| composition | value [Å per % strain], experimental |
|---|---|
| Mn3Ge (P63/mmc, 300 K): Slope of the lattice constant c with strain along a, under uniaxial (not biaxial) stress along [2-1-10] with c free to relax. Tensile strain is positive, range -0.17% to +0.07%; the negative slope means c shrinks under tension | -0.002 |